Task: give the experimental result for Ti5.016Si2.664Al0.32 (P63/mcm).
Answer: unit cell a = 7.476 Å, c = 5.163 Å

Q: What unit cell has been measured for Sc0.93V0.07N0.87O0.10 (Fm-3m, film, along c)?
A: a = 4.512 Å.